GaP is a semiconductor whose gap is 2.26 eV. The accepted value for the gap of InAs0.81P0.19 is approximately 0.56 eV. BaPtP is a metal (E_g = 0 eV). PRhTa is metallic, so its gap is 0 eV. Rb3AuP2Se8's gap is approximately 2.22 eV. The gap of SrP2 (1.3 eV) is narrower than that of SiP2 (2.0 eV). E_g(ScV0.5P0.5O4) = 3.46 eV. The gap of ScP is 1.1 eV. For As0.41P0.59, E_g = 0.19 eV.